Band gap
- CeCrB4: 0 eV
- CeSb: 0 eV
- KCeSe4: 1.59 eV
- Ce5Si3: 0 eV
- CeCoIn5: 0 eV
- CeRh2Si2: 0 eV